Some typical values of the band gap are 1.22 eV for Pb0.8Sn0.2S, 3.1 eV for Li2SrSnS4, 0.2 eV for Pb0.8Sn0.2Te, 0 eV for Sn4As3, 2.38 eV for Ba2SnS5, 0.64 eV for SnSe0.7Te0.3, 0 eV for YbNiSn, 0 eV for UPdSn, 0.16 eV for Pb0.94Sn0.06Se0.94Te0.06 and 0 eV for BaSn5.